| Material | Band-gap energy (eV) |
|---|---|
| TiB | 0 |
| TiOBr | 1.65 |
| K₂TiCu₂S₄ | 2.04 |
| Ti0.99Cu0.01O2 | 3.08 |
| Gd₄Ti(SeO)₄ | 0.38 |
| BaTi(PO₄)₂ | 3.8 |